| Compound | Gap (eV) |
|---|---|
| BiB2O4F | 4.43 |
| barium fluorobromide | 8.3 |
| zinc nitride fluoride | 2.8 |
| NaSb3F10 | 5.0 |